Experimental results

According to lab measurements, CsOs2O6 (Fd-3m, 300 K) has a resistivity of 410 μΩ cm.

According to lab measurements, Ni0.65Mn0.35 (Fm-3m, 300 K) has a resistivity of 153 μΩ cm.

In the laboratory, SrCr2As2 (I4/mmm, in the basal plane, 300 K) shows a resistivity of 48 μΩ cm.

In the laboratory, MnCuAs (P4/nmm, film, in the basal plane, 300 K) shows a resistivity of 160 μΩ cm.

According to lab measurements, CoAs (Pnma, 295 K) has a resistivity of 60 μΩ cm.

According to lab measurements, BaSn3 (P63/mmc, 300 K) has a resistivity of 200 μΩ cm.

According to lab measurements, UGa3 (Pm-3m, 295 K) has a resistivity of 100 μΩ cm.

In the laboratory, BaGe5 (Imma, polycrystal, 300 K) shows a resistivity of 240 μΩ cm.

According to lab measurements, Sr3TiV2O9 (Pm-3m, 16 nm, 300 K) has a resistivity of 573 μΩ cm.

According to lab measurements, Co2MnGe (Fm-3m, L21 Heusler, 295 K) has a resistivity of 48 μΩ cm.

In the laboratory, Al3V (I4/mmm, 300 K) shows a resistivity of 100 μΩ cm.

In the laboratory, W0.964O0.032N0.004 (Pm-3n, film, 14 nm, 295 K) shows a resistivity of 160 μΩ cm.

According to lab measurements, Ba (Im-3m, polycrystal, 293 K) has a resistivity of 33.2 μΩ cm.

In the laboratory, CoAs (Pnma, 295 K) shows a resistivity of 80 μΩ cm.

According to lab measurements, Ni3FeN (Pm-3m, 50 nm, 300 K) has a resistivity of 105 μΩ cm.

According to lab measurements, TaAs (I41md, 300 K) has a resistivity of 35 μΩ cm.

According to lab measurements, MnFeCoGe (F-43m, polycrystal, 300 K) has a resistivity of 316 μΩ cm.

In the laboratory, Lu (P63/mmc, polycrystal, 295 K) shows a resistivity of 58.2 μΩ cm.

According to lab measurements, NbP (I41md, 300 K) has a resistivity of 73 μΩ cm.

According to lab measurements, Ti4SiC3 (P63/mmc, film, in the basal plane, 293 K) has a resistivity of 35.1 μΩ cm.

In the laboratory, Na1.01Al0.98Si0.99Ga0.014 (P4/nmm, in the basal plane, 300 K) shows a resistivity of 1660 μΩ cm.

In the laboratory, Mn2Au (I4/mmm, tetragonal I4/mmm, in the basal plane, 300 K) shows a resistivity of 16 μΩ cm.

In the laboratory, Mo (Im-3m, polycrystal, 293 K) shows a resistivity of 5.34 μΩ cm.

In the laboratory, OsO2 (P42/mnm, 295 K) shows a resistivity of 16 μΩ cm.

In the laboratory, PrRh2Si2 (I4/mmm, ThCr2Si2-type body-centred tetragonal, in the basal plane, 300 K) shows a resistivity of 85 μΩ cm.

According to lab measurements, Cu (Fm-3m, fcc, 300 K) has a resistivity of 1.71 μΩ cm.

According to lab measurements, HoBi (Fm-3m, 300 K) has a resistivity of 25.6 μΩ cm.

According to lab measurements, CaKFe4As4 (P4/mmm, 1144-type layered iron arsenide, in the basal plane, 300 K) has a resistivity of 350 μΩ cm.

In the laboratory, EuAuIn (Pnma, 295 K) shows a resistivity of 96 μΩ cm.

In the laboratory, V3Si (Pm-3n, 295 K) shows a resistivity of 70 μΩ cm.

According to lab measurements, V2O3 (R-3c, film, 62 nm, corundum, paramagnetic metal, in the basal plane, 295 K) has a resistivity of 394 μΩ cm.

In the laboratory, BaCr2As2 (I4/mmm, ThCr2Si2 type tetragonal, in the basal plane, 300 K) shows a resistivity of 136 μΩ cm.